Band gap
- CsFe2As2: 0 eV
- CsYSiS4: 3.8 eV